LiSi2N3 is an insulator. Its band gap is around 6.4 eV. Consider AlN, which has a band gap of 6.2 eV. It takes around 2.45 eV to lift an electron across the band gap of C4H4N6O5. NH4H2PO4 is characterized by a band gap of approximately 6.8 eV. The band gap in BaTaO2N amounts to 1.8 eV. CoC2(SN)2 possesses a band gap of about 3.2 eV.